Reported measurements

| composition | unit cell, experimental |
|---|---|
| H5C6INCl (P212121, 125 K) | a = 4.154 Å, b = 11.368 Å, c = 15.855 Å, 13.37 Å³ per atom |
| NdTe (Fm-3m) | a = 6.262 Å, 30.69 Å³ per atom |
| Ti5.024Si2.44Al0.536 (P63/mcm) | a = 7.506 Å, c = 5.182 Å |
| Ba6Pr3I19 (C2/c) | 40.64 Å³ per atom |
| C4H10O2NCl (P21/c, 123 K) | 9.06 Å³ per atom |
| K3B6BrO10 (R3m, 293 K) | a = 10.115 Å, c = 8.859 Å, 13.08 Å³ per atom |
| H5C5N3O (P21/c, 296 K) | 10.52 Å³ per atom |
| Fe2.46Al0.29O4 (Fd-3m) | a = 8.337 Å |